- CoF2 (P42/mnm, at a low temperature, for Co): ordered moment (lab-measured) 2.6 μB
- KYbSe2 (R-3m, for Yb): ordered moment (lab-measured) 0.58 μB